Table 9. Band gap of some solids
Material	Eg (eV)
KCdCO₃F	5.11
mercury oxide	2.2
LaORuP	0
K₂Pb₃C₃O₉F₂	4.32
AgIn(WO₄)₂	3.12
Ca0.95Mn0.05MoO4	3.76